ThPd2B2C is a metal, with no band gap. The band gap of B6Th is 0 eV, as it is metallic. B2OsSc is a metal, with no band gap. RbZn2BO3Cl2's band gap is approximately 6.26 eV. B2S3 has a band gap of 3.7 eV. Cr3B2 is a metallic conductor, and has no band gap.